Reported measurements

composition & method & unit cell \\
\hline
BaCd2As2 (P-3m1, powder) & experiment & a = 4.516 Å \\
Co0.25Zn0.75Fe2O4 (Fd-3m, 295 K) & experiment & a = 8.414 Å \\
NaYbO2 (R-3m, 296 K) & experiment & a = 3.351 Å, c = 16.523 Å \\
Li6NI3 (Fm-3m, powder) & experiment & a = 9.529 Å \\
Zn3MoN4 (Pmn21, 295 K) & experiment & a = 6.549 Å, b = 5.673 Å, c = 5.311 Å, 12.33 Å³ per atom \\
CaMgSi2O6 (C2/c) & experiment & 10.88 Å³ per atom \\
NiO (Fm-3m) & experiment & a = 4.18 Å, 9.13 Å³ per atom \\
Sr2NiTeO6 (C2/m, powder) & experiment & b = 5.585 Å \\